Some typical values of the bandgap are 0.5 eV for K2V3O8 and 7.0 eV for quicklime (CaO).